| Compound | Band gap (eV) |
|---|---|
| Tm(IO₃)₃ | 4.1 |
| Sr₂CeIrO₆ | 0.3 |
| Bi0.5Y0.5VO4 | 2.7 |
| WO₂Cl₂ | 2.8 |
| Sm₂O₃ | 5.0 |
| BaLa₂Ti₃O₁₀ | 3.33 |
| C₄H₄N₆O₅ | 2.45 |
| V₆O₁₃ | 0.12 |
| YMn₂O₅ | 1.21 |
| BiYWO₆ | 2.71 |